The band gap of CeB2Rh2C is 0 eV, as it is metallic. Boron subphosphide (B6P) has a 3.3 eV band gap. Take the band gap of boron trioxide to be 9.0 eV. It takes 6.19 eV to lift an electron across the band gap of BaAl2B2O7. The band gap of Nb3B2 is 0 eV, as it is metallic. NH4Zn2BO3Cl2 is an insulator. Its band gap is about 6.53 eV. B12As2's band gap is about 3.47 eV. B4.3C is known to have a band gap of approximately 2.09 eV. Uranium tetraboride is a metallic conductor, and has no band gap. Take the band gap of BaZnBO3F to be 5.56 eV.